The valence and conduction bands of Cs2Au2I6 are separated by approximately 1.31 eV.

CsInSe2 is a semiconductor whose band gap is 2.81 eV.

Cesium copper tribromide has a 1.8 eV band gap.

What is the band gap of Cs4PbCl6? It is around 4.37 eV.

Cs5Cu3Cl6I2 is known to have a band gap of 3.74 eV.

Consider caesium lithium molybdate (CsLiMoO4), which has a band gap of 4.2 eV.

CsCuZrS3 is a semiconductor with a band gap of 1.42 eV.

The band gap in Cs2TiAg2S4 amounts to around 2.44 eV.

CsZnLaTe3 has a 2.12 eV band gap.

Cs1.96K0.04AgBiBr6 has a band gap of 1.75 eV.